Sr2Si5N8
Band gap: 4.68 eV

SrTaO2N
Band gap: 2.1 eV

Sr2ZnO2Cl2
Band gap: 3.66 eV

KSrCO3F
Band gap: 6.36 eV